Distrontium divanadate has a 2.97 eV band gap.

The band gap of BaNb2P2O11 is around 3.55 eV.

How wide is the band gap in BaY2NiO5? It's 2.3 eV.

SrIrO3 is metallic, so its band gap is 0 eV.